| Material | Eg (eV) |
|---|---|
| CrNbO4 | 2.39 |
| ScV0.3P0.7O4 | 3.94 |
| Sr4V2(Se2O7)3 | 2.66 |
| KBe2BO3F2 | 8.43 |
| Sr2NiTeO6 | 3.71 |
| MgCu2O3 | 1.0 |